When BaCoF4 (Cmc21) is measured, the unit cell is b = 14.63 Å. When LiBeBO3 (P-1, 293 K) is measured, the unit cell is a = 4.63 Å, b = 4.69 Å, c = 5.89 Å. Researchers measured Cd2P2O7 (P-1, 292 K) and found that its unit cell is 12.1 Å³ per atom. Researchers measured Fe2.85Al0.05O4 (Fd-3m) and found that its unit cell is a = 8.39 Å. Researchers measured CrFe2Si (Fm-3m, powder, 295 K) and found that its unit cell is a = 5.67 Å. Researchers measured Zr0.8Ce0.2SiO4 (I41/amd) and found that its unit cell is a = 6.66 Å, c = 6.02 Å. When Zr2AlSb3 (P-4m2, powder, 295 K) is measured, the unit cell is a = 3.92 Å, c = 8.73 Å. When Ca2LiAlGe2 (Pnma, TiNiSi type, orthorhombic, Pnma setting, 200 K) is measured, the unit cell is a = 7.33 Å, b = 4.38 Å, c = 8.02 Å. Researchers measured Co3C10ClO9 (P-1) and found that its unit cell is 16.8 Å³ per atom. Researchers measured CsEu(MoO4)2 (P2/c, powder) and found that its unit cell is a = 9.53 Å, b = 5.09 Å, c = 8.09 Å. Researchers measured BaCrF5 (P212121) and found that its unit cell is c = 13.93 Å. Researchers measured TaS3 (C2/m, 293 K) and found that its unit cell is 19.5 Å³ per atom. Researchers measured Cu3V2O8 (P21/c, powder) and found that its unit cell is a = 6.25 Å, b = 8 Å, c = 6.38 Å. When Ag3CuS2 (I41/amd, powder) is measured, the unit cell is a = 8.64 Å, c = 11.77 Å. Researchers measured SiNi2 (Pnma, powder) and found that its unit cell is a = 5.01 Å. When MgSiO3 (Pbca) is measured, the unit cell is a = 5.18 Å, b = 18.23 Å, c = 8.82 Å, 10.4 Å³ per atom. Researchers measured NaSnP (P63mc, powder, 298 K) and found that its unit cell is a = 3.88 Å, c = 11.68 Å. Researchers measured Nb2PC (P63/mmc, powder, 293 K) and found that its unit cell is a = 3.29 Å, c = 11.55 Å. Researchers measured BaNa2V2FeO8 (P-3m1, 293 K) and found that its unit cell is a = 5.57 Å, c = 7.1 Å, 13.6 Å³ per atom. When InAs0.32Sb0.68 (F-43m) is measured, the unit cell is a = 6.35 Å. When LaRuAsO (P4/nmm) is measured, the unit cell is c = 8.49 Å. Researchers measured La9Ti7O27 (R-3c, 293 K) and found that its unit cell is a = 5.57 Å, c = 118.38 Å, 12.3 Å³ per atom. Researchers measured Tl2CuI3 (Pnnm) and found that its unit cell is a = 9.2 Å, b = 9.55 Å, c = 9.34 Å, 34.2 Å³ per atom. Researchers measured V4Ag2O11 (C2/m) and found that its unit cell is 12.1 Å³ per atom.